Another example is CsTl0.9Cl3, with a band gap of 2.5 eV. Cs2Tl2Cl6 has a band gap of about 2.5 eV. Cesium hexachlorouranate(IV) (Cs2UCl6) is a wide-gap material with a band gap of 3.17 eV. CsCdGdSe3 is characterized by a band gap of about 2.6 eV. CsHfCuS3 is a semiconductor. Its band gap is around 1.7 eV. CsPbBr0.3Cl2.7 possesses a band gap of about 2.86 eV.